The conduction band of ytterbium(II) selenide (YbSe) lies 1.35 eV above its valence band. LaS0.513Se0.487F has a 2.35 eV bandgap.